For Pb10Ag3Sb11S28, the energy gap is approximately 1.39 eV. The conduction band of Ca6As1.01Sb0.99N2 lies about 1.5 eV above its valence band. What is the energy gap of Ga0.2In0.8Sb? It is 0.23 eV. Cs(SbS2)2 has a wider energy gap (2.05 eV) than Ca5In2Sb6 (0.64 eV). GeSbBiTe4 is a narrow-gap material whose energy gap is around 0.2 eV.